The valence and conduction bands of copper zinc tin selenide are separated by 1.0 eV. Cs2SnCl2.57Br3.43 has a forbidden gap of approximately 3.51 eV.